PrTi2Al20 is metallic, so its band gap is 0 eV. Take the band gap of SrAl2O4 to be around 6.5 eV. AlAu4 is a metal (Eg = 0 eV). CaMg2AlN3 has a 3.54 eV band gap. Take the band gap of FeGa2.634Al0.366 to be about 0.4 eV. What is the band gap of AlRu? It has none, as it is a metal.